The band gap is 1.96 eV in HfS2, against 1.32 eV in CrAg(PS3)2.

The accepted value for the band gap of ZnS2 is around 2.7 eV.

NbS2 is a metallic conductor, and has no band gap.

What is the band gap of ZnS0.7O0.3? It is around 3.1 eV.

How wide is the band gap in Sr2MnGe2OS6? It's about 3.2 eV.